Reported measurements

CuC5O2N3H5Cl (P21/c, 100 K) | experimental | unit cell 11.2 Å³ per atom
C3H8ON2F (P1, 293 K) | experimental | unit cell 8.2 Å³ per atom
Pb0.4Ca0.3Sr0.3MoO4 (I41/a) | experimental | unit cell a = 5.38 Å, c = 11.94 Å
H16PdC4N2Cl4O2 (P21/c, 100 K) | experimental | unit cell 10.5 Å³ per atom